TlSbP2Se6 is a semiconductor with a band gap of 1.68 eV.

For Pd5P2, the band gap is zero.

KSrPS4 is a wide-gap material with a band gap of around 3.92 eV.

HfOsP has no band gap: it is a metal.

The accepted value for the band gap of KAgPSe3 is 2.39 eV.

PRhTa is metallic, so its band gap is 0 eV.